Ir4Si10Y5 has no forbidden gap: it is a metal. UAu2Si2 has a forbidden gap of 0 eV. It is a metal. CeRuSiH has no forbidden gap: it is a metal. E_g(Al2(FeSi)3) = 0.18 eV. CePtSi has no forbidden gap: it is a metal. Na2In2SiS6 is known to have a forbidden gap of approximately 3.27 eV.